For CsSnCl0.3Br2.7, the bandgap is 1.87 eV.

Consider CsZr0.5W1.5O6, which has a bandgap of approximately 3.5 eV.